Some typical values of the bandgap are 1.1 eV for InSbSe₃, 4.02 eV for calcium pyroantimonate, 1.13 eV for PbSb₂S₄, 0 eV for LaAuSb₂, 1.8 eV for Tl₃SbS₃ and 1.67 eV for KSbS₂.